Eu2O3 (C2/m, polycrystal, 94% dense) | experimental | Poisson's ratio 0.26
TmZn (Pm-3m, 300 K) | experimental | Poisson's ratio 0.27
B4C (R-3m, polycrystal) | experimental | Poisson's ratio 0.164